Reported measurements

## KCuCl3 (P21/c, 293 K)
Experimental results
unit cell: a = 4.028 Å, b = 13.791 Å, c = 8.733 Å

## AsS (P21/c, 293 K)
Experimental results
unit cell: 25.00 Å³ per atom

## TlAgSe (Pnma)
Experimental results
unit cell: a = 7.476 Å, b = 4.638 Å, c = 8.69 Å

## YbEuSi4N7 (P63mc, 293 K)
Experimental results
unit cell: a = 5.982 Å, c = 9.745 Å, 11.62 Å³ per atom

## TbCo2Ge2 (I4/mmm, powder)
Experimental results
unit cell: a = 3.97 Å, c = 10.08 Å

## Si (Fd-3m, diamond cubic, 5 K)
Experimental results
unit cell: a = 5.43 Å

## CeRhPb (P-62m)
Experimental results
unit cell: a = 7.671 Å, c = 4.027 Å

## FeCr2S4 (Fd-3m, powder, cubic spinel, 15 K)
Experimental results
unit cell: a = 9.98 Å

## Sr2CoP2O8 (P21/c)
Experimental results
unit cell: 13.48 Å³ per atom

## C3H6O5N6 (P-1, 173 K)
Experimental results
unit cell: 9.96 Å³ per atom

## SrHgGeSe4 (Ama2, 293 K)
Experimental results
unit cell: a = 10.838 Å, b = 10.746 Å, c = 6.638 Å, 27.61 Å³ per atom

## PtTe (R-3m, powder, 295 K)
Experimental results
unit cell: a = 3.958 Å, c = 19.819 Å